For dithallium sulfide, the bandgap is 1.2 eV.

The valence and conduction bands of TiIrSb are separated by about 2.4 eV.

Titanium diboride (TiB2) is metallic, so its bandgap is 0 eV.

Ti2AlC is a metal, with no bandgap.